## TmSnAu (F-43m)
Experimental results
unit cell: a = 6.591 Å, 23.86 Å³ per atom

## LiGaSi2O6 (C2/c, 343 K)
Experimental results
unit cell: 10.13 Å³ per atom

## V3Pb2Se5O18 (Pnma, 293 K)
Experimental results
unit cell: a = 17.013 Å, b = 10.71 Å, c = 9.059 Å, 14.74 Å³ per atom

## Sm2Fe2O3Se2 (I4/mmm)
Experimental results
unit cell: a = 3.998 Å

## PrCoGe3 (I4mm, 300 K)
Experimental results
unit cell: c = 9.829 Å

## C10H10O2S2 (C2/c, 153 K)
Experimental results
unit cell: a = 22.175 Å, b = 5.392 Å, c = 9.083 Å

## Cu4P2O9 (Pnma, 293 K)
Experimental results
unit cell: a = 8.088 Å, b = 6.27 Å, c = 13.384 Å

## Li2CaSi2N4 (Pa-3, cubic, isotypic to Li2EuSi2N4)
Experimental results
unit cell: a = 10.569 Å

## LiFeCr4O8 (F-43m, powder, cubic breathing pyrochlore spinel, 300 K)
Experimental results
unit cell: a = 8.276 Å

## C16H8Cl3Cu2N4S4Se4 (P-1, 293 K)
Experimental results
unit cell: 14.61 Å³ per atom

## CaBe2Ge2 (P4/nmm)
Experimental results
unit cell: a = 4.02 Å, c = 9.92 Å, 16.03 Å³ per atom

## Na2CuP (Cmcm)
Experimental results
unit cell: a = 8.67 Å, b = 6.98 Å, c = 5.3 Å, 20.05 Å³ per atom

## Sn0.5Pb0.5Bi4Te7 (P-3m1)
Experimental results
unit cell: a = 4.411 Å, c = 23.938 Å

## Sm (R-3m)
Experimental results
unit cell: a = 3.621 Å, c = 26.25 Å

## CoH16C5SN2O9 (P-1, 293 K)
Experimental results
unit cell: 9.55 Å³ per atom

## Sr3Co2Cl2O5 (I4/mmm)
Experimental results
unit cell: a = 3.891 Å, c = 23.875 Å, 15.06 Å³ per atom

## NaLiZnS2 (P-3m1)
Experimental results
unit cell: a = 3.98 Å, c = 6.77 Å

## La0.5Sr0.475Ca0.025FeO3 (R-3c)
Experimental results
unit cell: a = 5.505 Å, c = 13.452 Å

## CaP2O6 (P21/c)
Experimental results
unit cell: 12.71 Å³ per atom

## C2H4O4N5 (P21/c, 173 K)
Experimental results
unit cell: 9.19 Å³ per atom

## Cu2PHO5 (P21/c, 120 K)
Experimental results
unit cell: 10.99 Å³ per atom

## Sb2Pd (Pa-3)
Experimental results
unit cell: a = 6.466 Å

## Sn0.95Co0.05O2 (P42/mnm, nanostructure)
Experimental results
unit cell: a = 4.739 Å, c = 3.187 Å

## TaC0.99 (Fm-3m, powder, rocksalt (B1))
Experimental results
unit cell: a = 4.455 Å